| formula | value [muB per transition-metal atom], experimental |
|---|---|
| Mn2AlB2 (Cmmm, powder, 2 K): Net saturation moment at 2 K, averaged over Mn and Fe atoms, with 90.4% of the Mn replaced by Fe | 1.18 |
| Mn3Ga (P63/mmc, polycrystal, 5 K): Net saturation moment at 5 K, averaged over Mn and Fe atoms, of hexagonal Mn2.9Ga with Fe replacing 30% of the Mn (not Ga) | 0.34 |